## NdAgP4O12 (P21/c)
Lab-measured results
unit cell: 13.23 Å³ per atom

## Ce0.9441Pr0.0559O2 (Fm-3m, nanostructure)
Lab-measured results
unit cell: a = 5.423 Å